Reported measurements

Fe (Im-3m, 0 K): Saturation magnetic moment per gram of ferromagnetic bcc Fe, spins parallel, at 0 K and zero applied field by measurement -> value 222 emu/g